Consider In₂O₃(ZnO)₃, which has a band gap of 2.6 eV.

SnPbO₃ is characterized by a band gap of about 2.8 eV.

MgGeO₃ has a band gap of 5.68 eV.

GdFeO₃'s band gap is 2.21 eV.

The accepted value for the band gap of CeVO₄ is around 1.8 eV.

Consider Mg(SbO₃)₂, which has a band gap of 4.05 eV.

Going from KAl0.33Te1.67O6 to La₃WO₆Cl₃, the band gap rises from 2.05 eV to 3.84 eV.

For Ce₂O₃, the band gap is around 2.4 eV.

What is the band gap of Bi₂Ir₂O₇? It has none, as it is a metal.